Measured properties

When V0.85Nb0.15 (Im-3m, McMillan) is measured, the electron–phonon coupling constant is 0.581.
When Sn0.643In0.357Te (Fm-3m, McMillan) is measured, the electron–phonon coupling constant is 0.7258.
Researchers measured Re0.77Mo0.23 (P63/mmc, McMillan) and found that its electron–phonon coupling constant is 0.77.
Researchers measured Hg (R-3m, tunnelling) and found that its electron–phonon coupling constant is 1.6.
Researchers measured LaSnRh (P-62m, McMillan) and found that its electron–phonon coupling constant is 0.47.
When Nb0.85Hf0.15 (Im-3m, McMillan) is measured, the electron–phonon coupling constant is 0.89.
Researchers measured YB6 (Pm-3m, by the Allen–Dynes form of McMillan's formula, from the heat capacity's jump, on a single crystal) and found that its electron–phonon coupling constant is 1.01.
Researchers measured Re0.65Mo0.35 (P42/mnm, McMillan) and found that its electron–phonon coupling constant is 0.63.
When Zr4Pd2O (Fd-3m, ceramic, cubic eta-carbide type, McMillan) is measured, the electron–phonon coupling constant is 0.6.
When Mo3Al2C (P4132, McMillan) is measured, the electron–phonon coupling constant is 0.74.
When RuB2 (Pmmn, polycrystal, McMillan) is measured, the electron–phonon coupling constant is 0.45.
Researchers measured Re0.4Mo0.6 (Im-3m, McMillan) and found that its electron–phonon coupling constant is 0.87.
Researchers measured Nb3Ge (Pm-3n, film, tunnelling) and found that its electron–phonon coupling constant is 1.6.
Researchers measured CuRh2Se4 (Fd-3m, ceramic, cubic spinel, McMillan) and found that its electron–phonon coupling constant is 0.64.
Researchers measured La3Al (P63/mmc, McMillan) and found that its electron–phonon coupling constant is 0.92.
When MgB2 (P6/mmm, polycrystal, 87.7% dense, McMillan) is measured, the electron–phonon coupling constant is 0.89.